For Zr3Au, the band gap is zero. Ga3Zr is a metal ($E_g$ = 0 eV). Ge2Zr has no band gap: it is a metal. Zr5Sb3 is a metal, with no band gap. The band gap of Re2Zr is 0 eV, as it is metallic. BaHf0.365Zr0.635S3 exhibits a band gap of 1.89 eV. The band gap of NaZrCuS3 is 1.4 eV. Another example is Ti0.95Zr0.05O2, with a band gap of 2.81 eV. W2Zr is a metallic conductor, and has no band gap. Ni21Zr8 is a metal ($E_g$ = 0 eV).